Reported measurements

compound, source, transverse speed of sound [km/s]
"BaSO4 (Pnma, from the shear modulus and density)", measured, 2.26
"ZrMoFe (P63/mmc, 99.2% dense)", measured, 2.608
"Mg2Si0.79Sn0.2Sb0.01 (Fm-3m, 295 K)", measured, 4.404
"Cu2.94Ag0.06SbSe4 (I-42m, 95.7% dense, 295 K)", measured, 1.963
"Mg2.99Y0.01Sb1.5Bi0.5 (P-3m1, 96% dense)", measured, 1.838
"Mg2SiO4 (Fd-3m, polycrystal)", measured, 5.78
"MgAg0.97Sb (I-4c2, 98% dense)", measured, 1.632
"KCl (Fm-3m, 295 K)", measured, 2.175
"La2Zr2O7 (Fd-3m, polycrystal, 98.75% dense)", measured, 3.72